The conduction band of Tl2S lies approximately 1.2 eV above its valence band.

Tl4Sn5S12 is a semiconductor whose band gap is 1.51 eV.

Consider ZnSc2S2.8Se1.2, which has a band gap of around 1.83 eV.

Cu2WS4 has a 2.1 eV band gap.

BaMnSnS4's band gap is 1.9 eV.

For Cu0.645Ga0.615Ge0.38S2, the band gap is 2.28 eV.

The band gap in AgZnPS4 amounts to 2.76 eV.

GeS0.39Se0.61 (E_g = 1.33 eV) is a semiconductor.

LaFS0.25Se0.75 has a band gap of about 2.28 eV.

For Pb5Sb4S11, the band gap is 1.32 eV.